RhP is a metallic conductor, and has no band gap.

For GeRh, the band gap is zero.

For RhBi₂, the band gap is zero.

Rh₂S₃'s band gap is 0.8 eV.

RhAsSb is a narrow-gap material. Its band gap is 0.4 eV.

Rh has a band gap of 0 eV. It is a metal.

The band gap of ThRh₃ is 0 eV, as it is metallic.

The band gap of CeRhSn₂ is 0 eV, as it is metallic.

Ta₃Rh has a band gap of 0 eV. It is a metal.

CeRhSi₂ is a metallic conductor, and has no band gap.